Table 5. Band gap of some solids
Material	Eg (eV)
Ti3SiC2	0
Ti0.997V0.003O2	3.16
Ti4Co2O	0
Cs2TiBr6	1.8